With an energy gap of 3.1 eV, CsHgNCl₂O₃ is a wide-gap material. The valence and conduction bands of Sb₄Br₂O₅ are separated by 3.4 eV.